Strontium yttrium niobate has a band gap of approximately 3.9 eV. Another example is Nb3O7F, with a band gap of about 3.39 eV. $E_g$(Na2ZnGe2Se6) = 2.36 eV. What is the band gap of Cs2NaScI6? It is 3.1 eV. The accepted value for the band gap of sodium metabismuthate (NaBiO3) is approximately 2.6 eV. The band gap in sodium tetrathiovanadate (Na3VS4) amounts to 2.1 eV.